The band gap is 0 eV for Y5Si3, 3.5 eV for CuYO2, 2.8 eV for yttrium iron garnet (Y3Fe5O12), 0.6 eV for YCuTe2, 2.31 eV for Ba2YInSe5 and 1.5 eV for yttrium(III) nitride.